Reported measurements

composition, source, value [K/GPa]
"TiAu (Pmma, polycrystal): Initial pressure slope dTN/dP of the antiferromagnetic Néel temperature, from 0 to 1.77 GPa of nearly hydrostatic pressure (positive: TN rises on compression)", measured, 1.64
"Pd (Fm-3m): Initial slope dTm/dP of the melting curve of fcc Pd at zero pressure (positive: the melting point rises with pressure), from melting measured up to about 30 GPa", measured, 45.7
"Ba2MnZn2(AsO)2 (I4/mmm, polycrystal): Pressure slope of the resistivity's activation energy T0 (in kelvin, 1070 K at ambient pressure) of semiconducting Ba2MnZn2As2O2, compressed in a piston-cylinder cell up to 2 GPa (not biaxial strain); negative means the activation energy falls under compression. It is a transport activation energy, not an optical band gap", measured, -106
"CrSBr (Pmmn, powder): Slope of the Neel temperature (A-type antiferromagnetic order, 135 K at ambient pressure) with hydrostatic pressure, dTN/dP, linear up to 1.39 GPa; negative means TN falls on compression", measured, -12.6